CdS (P63mc, film, 898 K): Solubility limit of Te on the S sites of CdS at 625 C, as the largest Te fraction x in single-phase S-rich CdS1-xTex by measurement -> value 0.1 Te fraction of anion sites